CsBiGeS₄
Band gap: 2.28 eV

GeAs₂
Band gap: 1.06 eV

NdAl₄Ge₂Au
Band gap: 0 eV

UFe₂Ge₂
Band gap: 0 eV